[experimental] ZrO2 (P42/nmc, powder): Approximate red shift of the optical absorption edge of mainly tetragonal ZrO2 when 15% of the Zr is replaced by Ti, relative to undoped ZrO2 made the same way (positive: the gap narrows): value = 1.3 eV
[experimental] NbSe2 (P63/mmc, 6-layer polytype, film, 1 layer): Depth below the Fermi level of the electronic resonance of an isolated Mo atom on a Nb site in metallic monolayer NbSe2 (positive means below the Fermi level; dilute Mo, 2% or less): value = 0.45 eV